For MnSiN2, the forbidden gap is approximately 3.5 eV. The forbidden gap in Cu2.10Zn1.02Ge0.77Si0.20Se4 amounts to 1.41 eV.